Table 1. Band-gap energy of some solids
Material	Eg (eV)
Yb	0
YbS	1.0
YbMnO3	1.35
YbAl3	0
CdYb2S4	2.5
Lu0.5Yb0.5VO4	3.66
YbNbO4	4.9
YbFeO3	2.1
NaYbSe2	1.9
YbGa5Co	0